Some typical values of the band gap are 1.7 eV for Cs4HgSe4HO0.5, 3.2 eV for Cu₂PHO₅, 3.5 eV for Ni(HO)₂ and 7.4 eV for H₂O.